Reported measurements

In the laboratory, UCuP2 (I4/mmm) shows a unit cell of a = 3.803 Å. In the laboratory, AgCoO2.06 (P63/mmc, 293 K) shows a unit cell of a = 2.871 Å, c = 12.222 Å. In the laboratory, BaCu2SiSe4 (P3221, 296 K) shows a unit cell of a = 6.419 Å. In the laboratory, Gd2FeCoO6 (Pnma) shows a unit cell of c = 5.292 Å. According to lab measurements, Al13Si5H18ClO38 (F-43m) has a unit cell of a = 13.87 Å, 8.89 Å³ per atom. In the laboratory, Dy2Be2GeO7 (P-421m, powder, 295 K) shows a unit cell of c = 4.798 Å. According to lab measurements, Ti1.038Fe0.912Mn0.05H1.9 (Cmmm) has a unit cell of a = 6.239 Å. In the laboratory, Fe3Pt2 (P4/mmm) shows a unit cell of c = 3.67 Å. According to lab measurements, Ho2O2S (P-3m1, powder) has a unit cell of a = 3.781 Å. According to lab measurements, K2PtI6 (P4/mnc) has a unit cell of a = 7.717 Å, c = 11.454 Å, 37.90 Å³ per atom. According to lab measurements, FeH (P63/mmc, polycrystal, 90 K) has a unit cell of a = 2.679 Å, c = 8.77 Å. In the laboratory, Ba0.75Ca0.25TiO3 (P4mm) shows a unit cell of a = 3.958 Å, c = 3.999 Å.